Experimental results

## HfCo3B2 (R-3m, polycrystal)
Experimental results
unit cell: a = 8.38 Å, c = 9.11 Å

## N2H8CuC3O4 (P21/c, 100 K)
Experimental results
unit cell: 8.8 Å³ per atom

## Sn0.95Pd0.05O2 (P42/mnm, nanostructure)
Experimental results
unit cell: a = 4.75 Å, c = 3.18 Å

## UIr3 (Pm-3m, powder)
Experimental results
unit cell: a = 4.04 Å

## Cs2ZnCl4 (Pnma, powder, orthorhombic, Pnma setting, 300 K)
Experimental results
unit cell: a = 9.77 Å, b = 7.41 Å, c = 12.99 Å

## V2GeC (P63/mmc, powder)
Experimental results
unit cell: a = 3 Å, c = 12.26 Å

## Sm3Ge4Ru2 (C2/m)
Experimental results
unit cell: 20.1 Å³ per atom

## CuCu3V4O12 (Im-3, polycrystal)
Experimental results
unit cell: a = 7.25 Å

## Ca0.987Er0.013F2.013 (Fm-3m, nanostructure)
Experimental results
unit cell: a = 5.46 Å

## BaV2Co2O8 (I41/acd, 298 K)
Experimental results
unit cell: a = 12.45 Å, c = 8.42 Å, 12.6 Å³ per atom

## AlPO4 (I-4)
Experimental results
unit cell: a = 4.85 Å, c = 6.6 Å, 12.9 Å³ per atom

## MnHgSb2H18C6Se5N4 (P-1, 296 K)
Experimental results
unit cell: 12.7 Å³ per atom

## Ba4YCu3O9 (Pm-3n)
Experimental results
unit cell: a = 8.07 Å, 15.4 Å³ per atom

## FeCo2Ge (Fm-3m)
Experimental results
unit cell: a = 5.74 Å

## Cr0.9Fe1.1O3 (R-3c)
Experimental results
unit cell: a = 5.01 Å, c = 13.63 Å

## NbFeF6 (R-3)
Experimental results
unit cell: a = 5.42 Å, c = 14.07 Å, 14.9 Å³ per atom

## Cu0.09Zn0.91Cr2Se4 (Fd-3m, 295 K)
Experimental results
unit cell: a = 10.48 Å

## ErH7C6O8 (P21/c, 296 K)
Experimental results
unit cell: 10.6 Å³ per atom

## C3H2O5N4 (P-1, 296 K)
Experimental results
unit cell: 11.3 Å³ per atom

## Mn0.55Zn0.45GeN2 (Pna21, wurtzite-type superstructure, orthorhombic, 293 K)
Experimental results
unit cell: a = 5.49 Å, b = 6.55 Å, c = 5.22 Å

## LuAl20V2 (Fd-3m)
Experimental results
unit cell: a = 14.51 Å, 16.6 Å³ per atom

## CaFe2P2HO9 (Pbam)
Experimental results
unit cell: a = 9.54 Å, b = 10.83 Å, c = 6.37 Å, 11.0 Å³ per atom

## Mn3Ir (Pm-3m)
Experimental results
unit cell: a = 3.77 Å

## Zn0.95Mn0.05O (P63mc, doped, wurtzite)
Experimental results
unit cell: a = 3.25 Å

## ScN (Fm-3m, rock salt)
Experimental results
unit cell: a = 4.5 Å

## H7C3N6Cl (P21/c, 120 K)
Experimental results
unit cell: 9.8 Å³ per atom

## CaMnSi2O6 (C2/c)
Experimental results
unit cell: 11.5 Å³ per atom

## FeSi (P213, B20 cubic chiral, 300 K)
Experimental results
unit cell: a = 4.49 Å

## SmAl2Pd5 (I4/mmm)
Experimental results
unit cell: c = 14.86 Å

## C34H44N2S2 (P-1, 100 K)
Experimental results
unit cell: a = 5.6 Å, b = 11.4 Å, c = 11.92 Å

## K5AuI2O2 (Pbam)
Experimental results
unit cell: a = 7.2 Å, b = 14.03 Å, c = 5.51 Å, 27.8 Å³ per atom

## Al1.977Fe0.028Si0.995O5 (Pnma, 300 K)
Experimental results
unit cell: b = 5.78 Å